Band gap
- Ni3V2O8: 2.29 eV
- Rh2O3 (I): 1.4 eV